RbAuCl₄ has a 2.37 eV band gap.

How wide is the band gap in CsCl? It's 8.3 eV.

It takes 3.55 eV to lift an electron across the band gap of Cs2SnCl2.68Br3.32.

For Al₂Ag₂Bi₂S₃Cl₈, the band gap is about 2.2 eV.